| Crystal | Bandgap (eV) |
|---|---|
| In2Mo6Te6 | 0 |
| InAs0.4Sb0.6 | 0.1 |
| Hg5In2Te8 | 0.7 |
| Na2In2SiS6 | 3.27 |
| Al0.44In0.56P | 2.33 |
| Tl2InGaTe4 | 0.88 |
| AgIn2 | 0 |
| In0.821Ga0.179As | 0.54 |
| In4SnSe4 | 1.6 |
| Cd(InTe2)2 | 1.15 |